Another example is SbSeBr, with an energy gap of 1.84 eV.

Ga0.938In0.062As0.059Sb0.941 is known to have an energy gap of 0.64 eV.

CeSbSe2O is known to have an energy gap of 0.6 eV.

The valence and conduction bands of GaSb are separated by about 0.7 eV.